The valence and conduction bands of LaYbS3 are separated by around 1.6 eV. How wide is the band gap in LaTaON2? It's approximately 2.0 eV. LaTe has no band gap: it is a metal. LaTiO3's band gap is approximately 0.2 eV. LaNiSi is a metal (E_g = 0 eV). Another example is Na2La2Ti3O10, with a band gap of 3.5 eV.